[lab-measured] NaMn2O4 (Pnma): unit cell = a = 8.905 Å, b = 2.852 Å, c = 11.082 Å
[lab-measured] MoP3Pb2O11 (P21/c, 294 K): unit cell = 13.40 Å³ per atom
[lab-measured] Ba2Nd0.7Mn0.3MoO6 (I4/m, tetragonal rock-salt-ordered double perovskite, 1.5 K): unit cell = a = 5.954 Å, c = 8.408 Å
[lab-measured] BaCoSO (Cmcm, orthorhombic, BaZnSO type, 300 K): unit cell = b = 12.75 Å
[lab-measured] NaNbO3 (Pbcm): unit cell = a = 5.503 Å, b = 5.568 Å, c = 15.516 Å, 11.88 Å³ per atom
[lab-measured] MgAlB4 (P6/mmm, powder, 16 K): unit cell = a = 3.044 Å, c = 6.712 Å
[lab-measured] HfO2 (P21/c): unit cell = 11.53 Å³ per atom
[lab-measured] YbRh0.64Co1.36Si2 (I4/mmm): unit cell = a = 3.911 Å, c = 9.743 Å
[lab-measured] Li2Ti3Bi4O12 (Aea2): unit cell = a = 5.409 Å, b = 32.785 Å, c = 5.443 Å, 11.49 Å³ per atom
[lab-measured] C4H6I (C2/c, 143 K): unit cell = 12.20 Å³ per atom
[lab-measured] Na5YMo4O16 (I41/a, 293 K): unit cell = a = 11.374 Å, c = 11.44 Å, 14.23 Å³ per atom
[lab-measured] Rb2Cd5As4 (Cmcm, 200 K): unit cell = a = 12.432 Å, b = 7.587 Å, c = 12.507 Å, 26.81 Å³ per atom